Forbidden gap
- lead chloride fluoride (PbClF): 5.2 eV
- CsSnBrCl₂: 2.42 eV
- Cd₄P₂Cl₃: 2.21 eV
- Al₂Ag₂Bi₂S₃Cl₈: 2.2 eV
- Ba₃FeS₄Cl: 1.65 eV
- La₃Se₄Cl: 1.75 eV
- strontium chloride: 7.5 eV
- Sb₄Cl₂O₅: 3.4 eV
- caesium chloride (CsCl): 8.3 eV
- GdBi₂ClO₄: 2.34 eV